Experimental results

formula & method & refractive index \\
\hline
PbSe (Fm-3m, film, at 4700 nm, 295 K) & experiment & 5 \\